The bandgap of CrAs is 0 eV, as it is metallic.

It takes approximately 1.94 eV to lift an electron across the bandgap of HoFe0.5Cr0.5O3.